## C3H3O3F4 (C2/c, 293 K)
Lab-measured results
unit cell: 11.06 Å³ per atom

## BaAl2Ge2O8 (C2/c)
Lab-measured results
unit cell: 15.11 Å³ per atom